Measured properties

Q: What unit cell has been measured for Sr2PH4F13 (P4122)?
A: a = 7.37 Å, c = 17.937 Å, 12.18 Å³ per atom.

Task: give the experimental result for TaAs2 (C2/m).
Answer: unit cell a = 9.35 Å, b = 3.388 Å, c = 7.76 Å

Task: give the experimental result for C9H12I (P-1, 100 K).
Answer: unit cell 8.71 Å³ per atom

Q: What unit cell has been measured for PrGaCo (Pnma)?
A: b = 4.598 Å.